Band gap
- ThNi5: 0 eV
- HfNiSn: 0.49 eV